Iron(II) chromite has a band gap of about 2.5 eV.

The band gap of chromium arsenide is 0 eV, as it is metallic.